The band-gap energy is 0 eV for SrIrO3, 6.0 eV for LaScO3, 3.24 eV for Bi2Ti4O11, 5.16 eV for Ca5(PO4)2(SiO4), 2.6 eV for Pr2TeO2, 1.0 eV for LaMnPO, 1.5 eV for LaZnPO, 3.9 eV for SrGeOS2, 4.0 eV for Sr2Sb2O7 and 0.33 eV for Tb4Ti(SeO)4.